Molybdic oxide is known to have a bandgap of 3.0 eV.

Sr₂ZnCu₂(SO)₂ has a wider bandgap (2.7 eV) than BaCoSO (1.3 eV).

With a bandgap of around 3.14 eV, NdCuO₂ is a wide-gap material.

Lu0.5Tb0.5VO4 has a bandgap of around 3.0 eV.

The bandgap of Zn0.95Mg0.05O (3.26 eV) is narrower than that of LaTa₃O₉ (3.87 eV).

Lanthanum orthovanadate (LaVO₄) is a wide-gap material. Its bandgap is 3.5 eV.

The accepted value for the bandgap of calcium metatantalate (CaTa₂O₆) is 4.0 eV.

The bandgap in manganese(II) oxide (MnO) amounts to around 3.6 eV.